How wide is the bandgap in InP? It's around 1.35 eV.

What is the bandgap of Li3GaP2? It is 2.18 eV.

EuCo2P2 is a metal, with no bandgap.

The bandgap of InAs0.66P0.34 is around 0.7 eV.

How wide is the bandgap in CrAg(PS3)2? It's 1.32 eV.

Na0.3K0.7Ag2PS4's bandgap is around 2.89 eV.

BPS4 is known to have a bandgap of around 3.3 eV.

Si4P4Ru possesses a bandgap of 1.9 eV.

Going from PdPAs to B6P, the bandgap rises from 0.45 eV to 3.3 eV.